Measured properties

By experiment, one obtains for LaTaO4 (P21/c, ceramic, monoclinic P21/c) a unit cell of a = 7.7 Å, b = 5.56 Å. Measurements on La2Sb (I4/mmm) yield a unit cell of a = 4.63 Å, c = 18.1 Å, 32.3 Å³ per atom. By experiment, one obtains for Pr0.7Ca0.3MnO3 (Pnma, orthorhombic perovskite, Pbnm setting, 300 K) a unit cell of a = 5.43 Å, b = 5.48 Å, c = 7.68 Å. Measurements on NiS2 (Pa-3) yield a unit cell of a = 5.69 Å. Measurements on Cu2.06Zn1.02Ge0.57Si0.41Se4 (I-4) yield a unit cell of a = 5.59 Å, c = 10.98 Å. By experiment, one obtains for SiC (R3m) a unit cell of a = 3.08 Å, c = 279.5 Å, 10.3 Å³ per atom. By experiment, one obtains for C9H6FNO3S (P-1, 298 K) a unit cell of 11.5 Å³ per atom. Measurements on Pt0.425Ni0.425Au0.15 (Fm-3m, fcc solid solution) yield a unit cell of a = 3.82 Å. By experiment, one obtains for C9H3BCl4F2N2 (P-1, 90 K) a unit cell of a = 7.63 Å, b = 8.18 Å, c = 11.2 Å. Measurements on Li5AlSe4 (P21/m, monoclinic Li5GaS4-type, 296 K) yield a unit cell of a = 6.54 Å, b = 8.23 Å, c = 7.18 Å. Measurements on GePb2S4 (P21/c) yield a unit cell of 25.2 Å³ per atom. By experiment, one obtains for YbIn (Pm-3m) a unit cell of a = 3.81 Å, 27.6 Å³ per atom. Measurements on C12H14CoF2N2O8 (C2/m, 293 K) yield a unit cell of 9.7 Å³ per atom. By experiment, one obtains for Mn3As2H24S8N8 (P-1, 293 K) a unit cell of 12.4 Å³ per atom. Measurements on DyAgSb2 (P4/nmm, polycrystal) yield a unit cell of a = 4.27 Å, c = 10.44 Å. By experiment, one obtains for ScPtGe (Pnma, powder) a unit cell of a = 6.59 Å.